MnAs (P63/mmc, at 77 K, on a bulk sample) by measurement -> magnetic anisotropy constant -1.2 MJ/m³